Consider CdTm₂S₄, which has a band gap of approximately 2.4 eV. Cd0.89Mn0.11Te's band gap is 1.75 eV.